Experimental results

| formula | value [K], experimental |
|---|---|
| LaFeAsO (P4/nmm): Antiferromagnetic Néel temperature (approximate) at 20 GPa, lowered gradually from about 140 K at ambient pressure | 50 |
| FeBr2 (P-3m1): Exchange constant J3/kB between third-neighbour Fe spins within a layer, from a fit of measured spin waves with three in-layer neighbour shells; effective S = 1, energy per pair -J(SxSx + SySy + SzSz/0.78), so negative favours antiparallel spins | -1 |